FeP2's gap is approximately 0.37 eV.

GaInP2 is characterized by a gap of 1.9 eV.

AgZnPS4 is a semiconductor. Its gap is approximately 2.76 eV.

The gap in InP amounts to approximately 1.35 eV.

For Ag5P(S2Cl)2, E_g = 2.71 eV.

The gap in TlSbP2S6 amounts to 2.34 eV.